What is the band gap of RuO₂? It has none, as it is a metal. Sr₂TiO₄ is a wide-gap material. Its band gap is 3.52 eV. TbV₂BiO₈ exhibits a band gap of about 2.62 eV. Pb₂NbO₂(SeO₃)₂Cl (Eg = 3.67 eV) is a wide-gap material. La₂Sn₂O₇ has a 4.5 eV band gap. For Ga₂O₃ (β), the band gap is 4.85 eV.